Ho2S3's gap is 2.58 eV. Ho4O4Se3 has a 1.34 eV gap.